The band gap is 4.1 eV in CaTe, against 0.27 eV in FeSb2Te. What is the band gap of TiTe2? It has none, as it is a metal. Ba2ZnTeO6 possesses a band gap of approximately 3.52 eV.